By experiment, one obtains for Ga4Bi2O9 (Pbam, 293 K) a unit cell of a = 7.64 Å, b = 8.114 Å, c = 5.794 Å, 11.97 Å³ per atom.